With a band gap of 2.6 eV, S is a semiconductor. For K2Cu2ThS4, the band gap is 2.17 eV. Li2Ga2GeS6 has a wider band gap (3.51 eV) than NiC2(SN)2 (2.5 eV). HgGa2S4 ($E_g$ = 2.84 eV) is a semiconductor. MgEr2S4 is a semiconductor with a band gap of around 2.38 eV. Cu0.68Ga0.64Ge0.35S2 exhibits a band gap of 2.3 eV. BaCoSO ($E_g$ = 1.3 eV) is a semiconductor. $E_g$(Cu2MgSn3S8) = 1.65 eV. Take the band gap of Cu2GeS0.6Se2.4 to be approximately 1.07 eV.